ZnPSe3 (R-3) | measured | unit cell a = 6.29 Å, c = 19.93 Å
Sn2OF2 (C2/m) | measured | unit cell a = 9.296 Å, b = 8.076 Å, c = 5.074 Å
BaThN2 (P63/mmc, powder) | measured | unit cell a = 3.752 Å, c = 12.858 Å
V1.8Cr0.2S3 (C2/m, 295 K) | measured | unit cell b = 3.284 Å
Ti0.524Cr0.476C (Fm-3m) | measured | unit cell a = 4.207 Å
H16PdC6I2N2 (C2/c, 100 K) | measured | unit cell 10.84 Å³ per atom
Mg0.9525Fe0.04Al0.055Si0.9525O3 (Pnma, doped, orthorhombic perovskite (Pbnm), Pbnm setting, 300 K) | measured | unit cell a = 4.937 Å, b = 6.918 Å, c = 4.781 Å
PdSbTe (P213) | measured | unit cell a = 6.533 Å